V3Sb has an energy gap of 0 eV. It is a metal. Lu0.5Nd0.5VO4 has an energy gap of around 3.65 eV.